Table 3. Band gap of some solids
Material	$E_g$ (eV)
Ag₆PS₅Cl	2.01
lithium hexathiohypodiphosphate (Li₄P₂S₆)	3.74